By experiment, one obtains for MoS2 (P63/mmc, film, at 1530 nm) a birefringence of 1.4.
Measurements on KTiAsO5 (Pna21, at 1064 nm) yield a birefringence of 0.086.
Measurements on MoS2 (P63/mmc, at 1550 nm, layered, uniaxial, optically negative) yield a birefringence of 1.3.